Eg(LiBi4Nb3O14) = 3.0 eV. For In2O3, Eg = 2.8 eV. Ba1.25Sr0.75ZnWO6 has a wider band gap (3.34 eV) than Gd2FeSbO7 (2.15 eV). NaBi(WO4)2 is a wide-gap material whose band gap is 3.47 eV. For ScCuCa0.01O2, the band gap is 3.91 eV.